For InAs0.81P0.19, Eg = 0.56 eV.

The accepted value for the energy gap of In0.93Ga0.07As is approximately 0.48 eV.

With an energy gap of about 1.52 eV, InCuSnS4 is a semiconductor.

What is the energy gap of SnIn4S8? It is 2.0 eV.